How wide is the energy gap in ScPO4? It's 7.2 eV. The conduction band of Rb2CdP2Se6 lies 2.58 eV above its valence band. LaPO4's energy gap is about 8.7 eV. CdSnP2 is a semiconductor whose energy gap is 1.17 eV. The energy gap in ZnGeP2 amounts to about 2.2 eV. With an energy gap of 4.3 eV, BaPS3 is a wide-gap material. GaP possesses an energy gap of 2.26 eV. Na3In2P3's energy gap is 1.27 eV. The energy gap in Tl3Bi3(PS4)4 amounts to approximately 1.88 eV. IrOs3 is metallic, so its energy gap is 0 eV.